beryllium orthosilicate
Band gap: 8.5 eV

osmium disilicide
Band gap: 1.4 eV

Ce2Re3Si5
Band gap: 0 eV

AgYSiS4
Band gap: 3.18 eV

CZSiS
Band gap: 3.04 eV

Al2SiO5
Band gap: 9.4 eV

ReSi1.75
Band gap: 0.15 eV

U2Co3Si5
Band gap: 0 eV

CeRh2Si2
Band gap: 0 eV

gadolinium disilicide
Band gap: 0 eV